Table 8. Band gap of some solids
Material	Eg (eV)
Rb2InP2S7	3.23
Y4Si3S12	2.5
Cs2Sn2S6	2.44
CsAgCdS2	2.42